The band gap is 0 eV for copper cobalt sulfide, 1.37 eV for Cu7GeSe5I, 0 eV for Rb3Cu8Se6, 1.38 eV for copper cobaltite, 1.9 eV for La5Ti2CuS5O7 and 0 eV for LaCu2Si2.